Measured properties

When SrIn2P2 (P63/mmc, hexagonal layered) is measured, the unit cell is a = 4.095 Å, c = 17.812 Å. Researchers measured Mg0.80Al0.20B2 (P6/mmm) and found that its unit cell is a = 3.07 Å, c = 3.465 Å.